The forbidden gap of RbHfCuSe₃ (1.2 eV) is narrower than that of CsCuS₆ (2.2 eV). For Ba₂ZnCu₂(SeO)₂, E_g = 2.22 eV. KCu₄S₃ is a metallic conductor, and has no forbidden gap. The forbidden gap of Li₂CuMo₂O₈ is 1.54 eV. KZrCuSe₃ exhibits a forbidden gap of 0.9 eV.